The band gap of BaPt₄Ge₁₂ is 0 eV, as it is metallic.

Cadmium orthogermanate (Cd₂GeO₄) (E_g = 3.15 eV) is a wide-gap material.

AgLa₃GeS₇ and BeGeN₂ have band gaps of 2.5 and 4.9 eV, respectively.

K₁₀Zn₄Ge₄S₁₇ is a wide-gap material whose band gap is 3.34 eV.

Hg₂GeSe₄ is characterized by a band gap of 1.17 eV.